Cu2ZnSn0.5Ge0.5S4 has a band gap of 1.94 eV. Cu2S (chalcocite) is a semiconductor with a band gap of about 1.2 eV. Take the band gap of CsCu2Br3 to be around 3.89 eV. Cu3AsS3 is a semiconductor with a band gap of 1.0 eV. Cu0.68Ag0.3InTe2 has a 0.9 eV band gap. With a band gap of 2.75 eV, copper tantalum sulfide is a semiconductor. Going from CsCuZrS3 to Eu2CuO4, the band gap rises from 1.42 eV to 1.7 eV. The band gap in copper(II) orthovanadate amounts to around 2.0 eV. Eg(Cu0.88Ag0.1InTe2) = 0.96 eV.